Measured properties

| compound | ordered moment [μB], measured |
|---|---|
| Sr(RuO3)2 (P-31m, powder, for Ru, 40 K) | 1.3 |
| Sr2Mn2O5 (Pbam, powder, for Mn, 20 K) | 3.4 |
| LiMnO2 (Pmmn, at 11 K, by neutron diffraction, on a powder, for Mn) | 3.7 |
| Ce2RhSi3 (P63/mmc, powder, AlB2-derived hexagonal, for Ce, 1.3 K) | 1.3 |
| HgCr2S4 (Fd-3m, give or take 0.1, at 1.5 K, by neutron diffraction, on a powder, for Cr) | 2.7 |
| TbHO2 (P21/m, powder, for Tb, 4.2 K) | 8 |
| Sr3Fe2O5Br2 (I4/mmm, powder, for Fe, 4 K) | 4.1 |
| PrRuSi (P4/nmm, for Pr) | 2.7 |
| TbInAg2 (Fm-3m, for Tb, 1.6 K) | 5.6 |
| Ba2PrCu3O7 (Pmmm, at a low temperature, by neutron diffraction, on a polycrystal, for Pr) | 0.74 |
| BaCu2Si2O7 (Pnma, orthorhombic, for Cu, 1.5 K) | 0.15 |
| Ca(MnSb)2 (P-3m1, by neutron diffraction, on a powder, where another study found 2.8 μB, for Mn) | 3.4 |
| TbNi2B2C (I4/mmm, give or take 0.28, in a squared-up spin-density wave, at 1.7 K, by neutron diffraction, on a polycrystal, for Tb) | 7.8 |
| Co2TiSn (Fm-3m, for Co) | 1 |
| Mn3IrSi (P213, by neutron diffraction, on a powder, for Mn) | 3 |
| MnV2O4 (I41/a, tetragonal distorted spinel, for V) | 0.95 |
| Tm5Ni2In4 (Pbam, polycrystal, for Tm, 1.5 K) | 5.4 |
| CuRh2O4 (I41/amd, reduced by quantum fluctuations, at 4 K, by neutron diffraction, on a powder, for Cu) | 0.56 |
| In0.84Fe0.16Sb (F-43m, zinc blende, for Fe, 10 K) | 3.4 |
| Nd2Zr1.952Ti0.048O7 (Fd-3m, doped, pyrochlore, for Nd, 0.06 K) | 1.2 |
| Mn2.9Fe0.1Sn2 (Pnma, for Mn, 2 K) | 2.8 |
| Cu0.5Zn0.5Cr2Se4 (Fd-3m, for Cr) | 2.5 |
| CoBr2 (P-3m1, film, 1 layer, for Co, 2 K) | 2.2 |
| Nd3RuO7 (P21/m, powder, low-temperature monoclinic, for Ru, 1.5 K) | 2.7 |